| Material | Band-gap energy (eV) |
|---|---|
| lutetium dicarbide | 0 |
| lutetium sesquicarbide | 0 |
| C26H16 | 1.4 |
| CsBiC4 | 0 |